Reported measurements

In the laboratory, Ta (Im-3m, with the zero-point energy taken out) shows a cohesive energy of 8.1 eV per atom.